Values from experiment

As measured, ZnO (P63mc, by the paper's assignment, on an electron-irradiated single crystal, for Zn) is found to have a positron lifetime in a vacancy of 230 ps.
Si (Fd-3m, on an electron-irradiated sample, for Si) was studied experimentally, and its positron lifetime in a vacancy equals 273 ps.